Measured properties

composition, source, value [fractional coordinate]
"ZrO2 (P42/nmc, nanostructure): Oxygen fractional coordinate z(O) (0.25 is the cubic fluorite site) in tetragonal ZrO2 with 7 mol% Sc2O3 (13% of cations Sc), 25 nm crystallites; up from 0.215 at 3 mol% Sc2O3, so Sc reduces the oxygen displacement along c", measured, 0.228